Take the band gap of LaS1.86Se0.14 to be 2.5 eV.

Thallium monosulfide (TlS) has a 0.9 eV band gap.

It takes 3.27 eV to lift an electron across the band gap of Ba3Sc2Cu2S2O5.

The band gap of Pd16S7 is 0 eV, as it is metallic.

CdSnSCl2 possesses a band gap of 2.87 eV.

Take the band gap of SnS1.7Se0.3 to be 1.87 eV.

With a band gap of 1.5 eV, Sn2SbS2I3 is a semiconductor.

The conduction band of disilver sulfate (Ag2SO4) lies approximately 3.86 eV above its valence band.

The band gap of SnS1.25Se0.75 is 1.71 eV.

The valence and conduction bands of Sn4Se3S are separated by 0.94 eV.